Experimental results

Nb3Cl8 (P-3m1, film, 15.9 nm): Magnitude of the surface-potential (work-function) difference between two adjacent (0001) terraces that differ in thickness by one layer, and so have opposite top-layer polarity, on a Nb3Cl8 flake about 15.9 nm thick by measurement -> value 20 mV